| Crystal | Forbidden gap (eV) |
|---|---|
| Fe | 0 |
| FeGa2.466Al0.534 | 0.35 |
| Sc₃FeC₄ | 0 |
| CeFe₄P₁₂ | 0.13 |
| Fe₃Se₄ | 0 |
| Ca₂FeOsO₆ | 1.2 |